BaSiN₂ has a 4.1 eV band gap.

The conduction band of LaN₅Si₃ lies about 4.5 eV above its valence band.

Zn₃WN₄ (Eg = 4.0 eV) is a wide-gap material.

The conduction band of CuN₃ lies about 4.17 eV above its valence band.

CuNbN₂ has a 1.3 eV band gap.

The valence and conduction bands of Ti₃N₄ are separated by around 0.93 eV.